{"formula": "CdTe (F-43m, 1e+21 carriers per cm³, Hall, 295 K): Room-temperature Hall electron mobility of rocksalt CdTe at 6 GPa, after the pressure-driven change from zinc blende near 4 GPa. It is the mobility itself, not a difference: it fell from 550 cm2/(V s) in the starting n-type zinc blende crystal at ambient pressure, and stays nearly constant from 6 to 10 GPa. The rocksalt phase has about 1e21 electrons per cm3 and is judged semimetallic by the authors", "source": "measured", "value [cm2/(V s)]": 3}